Measured properties

| compound | value [hbar/2], measured |
|---|---|
| SiO2 (P3221, 20 K): Spin of Fe3+ (3d5, high spin) on a Si site of alpha-quartz, charge-compensated by a nearby interstitial Na+ ([FeO4/Na]0 centre), from EPR of dilute iron, counted in halves of hbar: S = 5/2, which means five unpaired electrons, a spin moment of about 5 muB per Fe | 5 |